{"formula": "CaSO4 (Cmcm, powder, 295 K)", "source": "lab-measured", "unit cell": "b = 6.242 Å"}
{"formula": "Sc2FeB2Ir5 (P4/mbm)", "source": "lab-measured", "unit cell": "a = 9.373 Å, c = 3.028 Å, 13.30 Å³ per atom"}
{"formula": "Tm0.986PdIn2.014 (I4mm)", "source": "lab-measured", "unit cell": "a = 13.588 Å, c = 9.084 Å"}
{"formula": "Ba3SrNb2O9 (P63/m)", "source": "lab-measured", "unit cell": "a = 6.07 Å, c = 15.376 Å, 16.36 Å³ per atom"}